Table 4. Band gap of some solids
Material	Eg (eV)
AsI3	2.08
KCo2As2	0
PdPAs	0.45
GaAs0.2Sb0.8	0.68
As0.7P0.3	0.28
GeAs2	1.06